Table 6. Band-gap energy of some solids
Material	Eg (eV)
LaMg₃	0
MgAgSb	0.16